Table 8. Bandgap of some solids
Material	Eg (eV)
CsSnCl0.3Br2.7	1.87
CsPbBr2.7Cl0.3	2.36
Te₂Br	0.6
BiTeBr	0.62
Cs2NaLa0.995Ce0.005Br6	5.95
Nb₃Br₈	0.37
Cs₂TeBr₆	2.2
BaBrI	5.58
InSb₂Se₄Br	1.35
CsPbBr0.3Cl2.7	2.86